By experiment, one obtains for BaPbO3 (Imma) a unit cell of a = 6.007 Å, b = 8.476 Å, c = 6.063 Å, 15.44 Å³ per atom.

By experiment, one obtains for Tb3Mn2C6 (P63/m) a unit cell of a = 8.105 Å.

Measurements on CoTeMoO6 (P21212, powder) yield a unit cell of a = 5.255 Å, b = 5.065 Å, c = 8.859 Å.

By experiment, one obtains for KTe (P63/mmc) a unit cell of a = 5.654 Å, c = 12.339 Å, 42.70 Å³ per atom.

By experiment, one obtains for Cs3SnTe3 (C2/c, 223 K) a unit cell of 45.48 Å³ per atom.

Measurements on K2TeOF4 (Cmcm) yield a unit cell of a = 6.3 Å, b = 13.989 Å, c = 6.517 Å, 17.95 Å³ per atom.

By experiment, one obtains for C7H11N3O (P21, 293 K) a unit cell of 9.14 Å³ per atom.

Measurements on Mn3Pt (Pm-3m, powder, 293 K) yield a unit cell of a = 3.833 Å.

By experiment, one obtains for Tb2O3 (C2/m, powder) a unit cell of a = 14.005 Å, b = 3.543 Å, c = 8.718 Å.

By experiment, one obtains for ZrMn6Ge5.6Ga0.4 (P6/mmm) a unit cell of a = 5.147 Å, c = 8.129 Å.

By experiment, one obtains for GdGa3Cu (I4mm, 293 K) a unit cell of a = 4.119 Å, c = 10.533 Å, 17.87 Å³ per atom.

Measurements on Cs (Im-3m, 5 K) yield a unit cell of a = 6.045 Å, 110.45 Å³ per atom.

Measurements on La0.5Sr1.5MnO4 (I4/mmm, tetragonal layered perovskite, 300 K) yield a unit cell of a = 3.86 Å, c = 12.42 Å.

Measurements on YbAl3Pd2 (P6/mmm, 140 K) yield a unit cell of a = 9.28 Å, c = 4.196 Å, 17.38 Å³ per atom.

Measurements on Al2RhC4Cl7O4 (P-1) yield a unit cell of 23.80 Å³ per atom.

By experiment, one obtains for Na2VCoF7 (C2/c) a unit cell of 12.95 Å³ per atom.